Bandgap
- K2ZnTe2: 3.0 eV
- Cs2TeBr6: 2.2 eV